Table 1. Bandgap of some solids
Material	$E_g$ (eV)
Pt	0
Pt2SnU2	0
PuPd3	0
PuRh2	0
PuS	0.24
PuB2C	0
PuAl2	0
PuPt2	0
PuP	0
Pu	0